Gap
- Nd3WO6Cl3: 3.66 eV
- neodymium ditelluride: 0.48 eV
- NdVO4 (zircon): 3.72 eV
- Li2Nd2Ti3O10: 3.65 eV
- neodymium orthochromite (NdCrO3): 3.1 eV
- neodymium stannate (Nd2Sn2O7): 3.5 eV
- Nd4Se3O4: 1.87 eV
- neon (Ne): 21.58 eV
- ThNi5: 0 eV
- CoNi2S4: 0 eV